The band gap is 2.3 eV for La3GaS5O, 2.8 eV for Dy3GaS6, 2.05 eV for GaSe and 1.54 eV for Ga0.2In0.8P.